CrBe12 is a metal ($E_g$ = 0 eV).

CrFeO3 is a semiconductor with a forbidden gap of 1.67 eV.

With a forbidden gap of 0.4 eV, chromium silicon tritelluride (CrSiTe3) is a narrow-gap material.

How wide is the forbidden gap in ferrous chromite? It's about 2.5 eV.

Bi2CrO6 is a semiconductor whose forbidden gap is 2.05 eV.

Another example is erbium chromite (ErCrO3), with a forbidden gap of approximately 3.28 eV.